Table 4. Energy gap of some solids
Material	$E_g$ (eV)
RbAuCl₄	2.37
BaAu₂S₂	2.49
BeAu	0
Zn₄B₆O₁₃	5.8
Pd₅B₂	0
CuBS₂	3.61
Cr₃B₂	0
BS	3.1
TiB	0
B₄C	2.09